The energy gap of dysprosium is 0 eV, as it is metallic.

Another example is Lu0.5Dy0.5VO4, with an energy gap of about 3.64 eV.

Another example is DyV2BiO8, with an energy gap of about 2.66 eV.

The conduction band of copper tungsten sulfide (Cu2WS4) lies approximately 2.1 eV above its valence band.

$E_g$(CNTSe) = 1.1 eV.

The energy gap of Cu2ZnSnS0.92Se3.08 is approximately 1.19 eV.